What is the bandgap of Co(SbO3)2? It is 1.82 eV.

RbV3Sb5 is a metal (Eg = 0 eV).